Going from CuAl0.75Ga0.25O2 to Zn2TiO4, the bandgap rises from 3.17 eV to 3.44 eV.

C7H8N2O2 and Al2O3 (sapphire) have bandgaps of 2.49 and 9.0 eV, respectively.

Pb3Nb4O13 is characterized by a bandgap of 2.95 eV.

The conduction band of CaMnGe2O6 lies 3.44 eV above its valence band.

CaRuO3 has no bandgap: it is a metal.

The bandgap of Eu2SiO4 is approximately 2.5 eV.

For La2TiZnO6, E_g = 3.9 eV.

The bandgap in Be0.6Zn0.4O amounts to 5.01 eV.